Cu2MgSiS4's forbidden gap is 3.2 eV. The accepted value for the forbidden gap of Mn15Si26 is 0.7 eV. Fe5Si3 has a forbidden gap of 0 eV. It is a metal. Al4SiC4 is known to have a forbidden gap of about 2.5 eV. What is the forbidden gap of SmCo9Si4? It has none, as it is a metal. It takes around 3.27 eV to lift an electron across the forbidden gap of Na2In2SiS6.